## EuTiO3 (Pm-3m, 300 K)
Lab-measured results
thermal conductivity: 9 W/(m K)

## Bi2TeI (R-3m, in the basal plane, subtracted, 295 K)
Lab-measured results
thermal conductivity: 0.8 W/(m K)

## Li2ZrTeO6 (R3, in the basal plane, 295 K)
Lab-measured results
thermal conductivity: 4.14 W/(m K)

## NdGaO3 (Pnma, 295 K)
Lab-measured results
thermal conductivity: 5.9 W/(m K)

## WSe2 (P63/mmc, in the basal plane, 295 K)
Lab-measured results
thermal conductivity: 40 W/(m K)

## YbZn2Sb2 (P-3m1, subtracted, 295 K)
Lab-measured results
thermal conductivity: 2.09 W/(m K)

## Mg2Ge (Fm-3m, 300 K)
Lab-measured results
thermal conductivity: 6.28 W/(m K)

## SiO2 (P3221, along c, 295 K)
Lab-measured results
thermal conductivity: 12.1 W/(m K)

## CuInSe2 (I-42d, polycrystal, subtracted, 295 K)
Lab-measured results
thermal conductivity: 5 W/(m K)

## BaO (Fm-3m, 300 K)
Lab-measured results
thermal conductivity: 3 W/(m K)

## SrTiO3 (Pm-3m, 300 K)
Lab-measured results
thermal conductivity: 11 W/(m K)

## Ca0.35Sr0.33Ba0.32F2 (Fm-3m, 300 K)
Lab-measured results
thermal conductivity: 1.58 W/(m K)

## Zr0.88NiBi (F-43m, subtracted, 295 K)
Lab-measured results
thermal conductivity: 1.4 W/(m K)

## Bi2SeO2 (I4/mmm, in the basal plane, 300 K)
Lab-measured results
thermal conductivity: 1.74 W/(m K)

## Pb0.3Sn0.7Te0.5Se0.5 (Fm-3m, subtracted, 295 K)
Lab-measured results
thermal conductivity: 0.52 W/(m K)

## CeSbSe2O (P4/nmm, polycrystal, 97% dense, 295 K)
Lab-measured results
thermal conductivity: 0.8 W/(m K)

## Zn0.84Be0.04Mg0.12Se (F-43m, 295 K)
Lab-measured results
thermal conductivity: 4.297 W/(m K)

## Cu3NbS3.9Se0.1 (P-43m, 323 K)
Lab-measured results
thermal conductivity: 3.91 W/(m K)

## BaAg2SnSe4 (I222, 300 K)
Lab-measured results
thermal conductivity: 0.5 W/(m K)

## Al2O3 (R-3c, along c, 295 K)
Lab-measured results
thermal conductivity: 35.7 W/(m K)

## Li2YLuF8 (I41/a, 300 K)
Lab-measured results
thermal conductivity: 4 W/(m K)

## Bi2Se3 (R-3m, subtracted, 300 K)
Lab-measured results
thermal conductivity: 1.8 W/(m K)

## PbS (Fm-3m, 300 K)
Lab-measured results
thermal conductivity: 2.48 W/(m K)

## SrSi1.94Ge0.06 (P4132, subtracted, 295 K)
Lab-measured results
thermal conductivity: 4.28 W/(m K)